Reported measurements

Task: give the experimental result for Th2Zn (I4/mcm).
Answer: unit cell a = 7.6 Å, c = 5.64 Å, 27.1 Å³ per atom

Task: give the experimental result for P2O5 (Pnma).
Answer: unit cell a = 9.23 Å, b = 4.94 Å, c = 7.18 Å, 11.7 Å³ per atom

Task: give the experimental result for Bi2Te4Cl7 (P212121).
Answer: unit cell a = 8.8 Å, b = 16.42 Å, c = 22.67 Å, 31.5 Å³ per atom

Q: What unit cell has been measured for K2SmMoPO8 (Ibca, 298 K)?
A: a = 7 Å, b = 12.35 Å, c = 19.73 Å, 16.4 Å³ per atom.

Q: What unit cell has been measured for SrV3O7 (Pmmn, 125 K)?
A: a = 5.29 Å, b = 10.55 Å, c = 5.27 Å, 13.4 Å³ per atom.

Task: give the experimental result for Ba3Sn5 (Cmcm).
Answer: unit cell a = 10.99 Å, b = 8.99 Å, c = 11.18 Å, 34.5 Å³ per atom

Q: What unit cell has been measured for Ti3Nb2C3N2 (Fm-3m)?
A: a = 4.34 Å.

Task: give the experimental result for AlTlSiO4 (P21/c).
Answer: unit cell 15.0 Å³ per atom

Q: What unit cell has been measured for Sc2W3O12 (Pbcn, 150 K)?
A: a = 13.32 Å, b = 9.59 Å, c = 9.68 Å, 18.2 Å³ per atom.

Task: give the experimental result for LaOF (R-3m).
Answer: unit cell a = 4.05 Å, c = 20.21 Å, 16.0 Å³ per atom

Task: give the experimental result for BiTaO4 (P-1, powder).
Answer: unit cell c = 7.79 Å

Task: give the experimental result for OsAsS (P21/c, powder).
Answer: unit cell c = 6.01 Å

Task: give the experimental result for HfW2 (Fd-3m).
Answer: unit cell a = 7.6 Å, 18.3 Å³ per atom

Task: give the experimental result for CrIr (P63/mmc).
Answer: unit cell a = 2.67 Å, c = 4.27 Å

Task: give the experimental result for AgPrMo2O8 (I-4).
Answer: unit cell a = 5.32 Å, c = 11.65 Å

Q: What unit cell has been measured for Fe5PB2 (I4/mcm, powder, tetragonal Cr5B3 type, 300 K)?
A: a = 5.49 Å, c = 10.35 Å.

Task: give the experimental result for AgH6C5N3O2 (Fdd2, 120 K).
Answer: unit cell a = 28.71 Å, b = 29.61 Å, c = 3.68 Å, 11.5 Å³ per atom

Task: give the experimental result for ZnMoH8C4N2O4F4 (P3121, 153 K).
Answer: unit cell a = 7.22 Å, c = 16.44 Å, 10.3 Å³ per atom

Task: give the experimental result for ZnH24C6SN6O4 (P-3, 110 K).
Answer: unit cell a = 8.89 Å, c = 9.68 Å, 7.9 Å³ per atom

Task: give the experimental result for CuH4(OF)2 (C2/m).
Answer: unit cell b = 7.4 Å, c = 3.3 Å

Q: What unit cell has been measured for C8H18N4O6 (P21/c, 150 K)?
A: a = 7.74 Å, b = 6.44 Å, c = 13.54 Å.

Q: What unit cell has been measured for BaTm6Ge7O24 (P21/m, 298 K)?
A: 13.9 Å³ per atom.

Task: give the experimental result for Co2MnGa (Fm-3m).
Answer: unit cell a = 5.76 Å

Q: What unit cell has been measured for C10H7F3N2O2 (P21, 293 K)?
A: 11.7 Å³ per atom.